- SnO2 (P42/mnm): Pressure derivative of the shear modulus (C11 − C12)/2 of rutile-type SnO2 under hydrostatic pressure up to 1 GPa (negative means softening under compression): value (lab-measured) -0.74 GPa/GPa
- Zr (P63/mmc): Hydrostatic pressure derivative dC66/dP of the adiabatic shear constant C66 of hcp Zr, linear up to 4.7 kbar (positive = stiffens under compression): value (lab-measured) 0.26 GPa/GPa
- Hf (P63/mmc, 295 K): Pressure derivative dG/dP of the isotropic shear modulus of hcp Hf at zero pressure and room temperature (G0 = 54.7 GPa), from sound speeds measured up to 10.4 GPa (positive = stiffens under pressure): value (lab-measured) 0.6 GPa/GPa
- Ru (P63/mmc, powder): Pressure derivative of the isothermal bulk modulus of hcp Ru, dK/dP at zero pressure and room temperature (positive means stiffening under pressure), from a third-order Birch-Murnaghan fit to volumes up to 151 GPa with K0 = 323.4 GPa: value (lab-measured) 4.15 GPa/GPa
- BaClF (P4/nmm, powder): Pressure derivative of the linear modulus along a (the modulus being -a dP/da; positive: stiffens under compression), from a Murnaghan-type fit to room-temperature a(P) up to about 21 GPa: value (lab-measured) 18 GPa/GPa
- Ru (P63/mmc, powder): Pressure derivative of the bulk modulus of hcp Ru at zero pressure, B0' = dB/dP (positive = stiffens under compression), from a third-order Birch-Murnaghan fit of room-temperature volumes up to 56 GPa (B0 = 348 GPa; uncertainty in B0' 0.8): value (lab-measured) 3.3 GPa/GPa
- NaF (Fm-3m, powder): First pressure derivative of the isothermal bulk modulus of rock-salt NaF, dK/dP, at 295 K and ambient pressure (K0 = 46.79 GPa), from a fourth-order Birch-Murnaghan fit to data up to 25 GPa; positive means it stiffens under compression: value (lab-measured) 5.72 GPa/GPa
- FeSi (P213, powder, 300 K): Pressure derivative of the isothermal bulk modulus, dKT/dP at zero pressure and 300 K, from compression up to 50.7 GPa (positive means stiffening under compression; K0T = 184.7 GPa): value (lab-measured) 4.75 GPa/GPa
- TiB2 (P6/mmm, polycrystal, 295 K): Pressure derivative of the isothermal bulk modulus, dK_T/dP at zero pressure, from a third-order Eulerian finite-strain fit to pressure-volume data up to 65.9 GPa (K_T0 = 232.9 GPa); positive means stiffening on compression: value (lab-measured) 3.86 GPa/GPa
- Zr (P63/mmc): Hydrostatic pressure derivative dC33/dP of the adiabatic elastic constant C33 of hcp Zr, linear up to 4.7 kbar (positive = stiffens under compression): value (lab-measured) 5.49 GPa/GPa
- Pt (Fm-3m, powder): Pressure derivative dK/dP of the isothermal bulk modulus at 300 K and zero pressure (positive means stiffening under pressure), from a joint fit of 300-1873 K compression data up to 28 GPa with K0 = 273 GPa; uncertainty ±0.3: value (lab-measured) 4.8 GPa/GPa
- P3N5 (Imm2, powder, 295 K): Pressure derivative of the bulk modulus, dB/dP at zero pressure, of gamma-P3N5 (positive: stiffens on compression), from a third-order Birch-Murnaghan fit of cell volume between 0 and 32.6 GPa at room temperature (B0 = 116 GPa; uncertainty 0.3): value (lab-measured) 6.6 GPa/GPa
- Zr (P63/mmc): Hydrostatic pressure derivative dC12/dP of the adiabatic elastic constant C12 of hcp Zr, linear up to 4.7 kbar (positive = stiffens under compression): value (lab-measured) 3.42 GPa/GPa
- SnO2 (P42/mnm): Hydrostatic pressure derivative of the elastic constant C11, dC11/dP at zero pressure, from data up to 14.6 GPa (positive: stiffens under compression): value (lab-measured) 2.94 GPa/GPa
- SnO2 (P42/mnm): Hydrostatic pressure derivative of the elastic constant C12, dC12/dP, from data up to 1 GPa (positive: stiffens under compression): value (lab-measured) 6.14 GPa/GPa
- CaF2 (Fm-3m, 300 K): Pressure derivative of the adiabatic (isentropic) bulk modulus of cubic CaF2, dKs/dP, from compression to 9.3 GPa at 300 K; positive means it stiffens under pressure: value (lab-measured) 4.78 GPa/GPa
- SnO2 (P42/mnm): Hydrostatic pressure derivative of the elastic constant C11, dC11/dP, from data up to 1 GPa (positive: stiffens under compression): value (lab-measured) 4.66 GPa/GPa